| Crystal | Band gap (eV) |
|---|---|
| BaZr0.96Fe0.04O3 | 3.4 |
| BaZrS₃ | 1.81 |
| Zr2.86N3.52O0.48 | 1.75 |
| ZrN | 0 |
| GaZr₂ | 0 |
| Zr₃Ir | 0 |
| ZrS₃ | 2.1 |
| Zr₄Pd₂O | 0 |
| Zr₂Ir | 0 |
| ZrCo₂Zn₂₀ | 0 |